Task: give the experimental result for LiAl(SiO3)2 (C2/c).
Answer: elastic constant C46 10.4 GPa

Q: What elastic constant C46 has been measured for Na0.968Ca0.032Al0.968Mg0.032Si2O6 (C2/c)?
A: 14.6 GPa.